Consider NaI, which has a gap of about 5.9 eV.

Cs2NaYI6 exhibits a gap of around 3.65 eV.

Na2MnGe2Se6 is a semiconductor whose gap is 1.93 eV.

Na3Sb exhibits a gap of 1.1 eV.

Na3Sn2ClF6 is known to have a gap of about 3.88 eV.

BiNa is a metallic conductor, and has no gap.

Na is a metallic conductor, and has no gap.

The gap of K8Na3Tl13 is 0 eV, as it is metallic.

NaSn0.5Fe0.5S2's gap is 1.5 eV.

Na2La2Ti3O10's gap is around 3.5 eV.